| Crystal | Band gap (eV) |
|---|---|
| SrTiN2 | 1.63 |
| Li2Ti6O13 | 3.52 |
| Ti2GeC | 0 |
| Ti0.995V0.005O2 | 3.21 |
| PtTi3 | 0 |
| Ti0.2Ta0.8S2 | 0 |